Some typical values of the energy gap are 1.31 eV for ZnFe₄CoO₈ and 0 eV for CeCoGe₂.